Band gap
- HgMg3: 0 eV
- CaMg1.42Zn0.58N2: 2.8 eV
- MgTi2(PO5)2: 3.37 eV
- InMg3: 0 eV
- CsMgI3: 4.8 eV
- LaMgNi4: 0 eV
- MgTi(NiSb)2: 0.22 eV
- Li2MgSnSe4: 2.62 eV
- MgZn3Te4: 2.4 eV
- MgNb2O6: 4.2 eV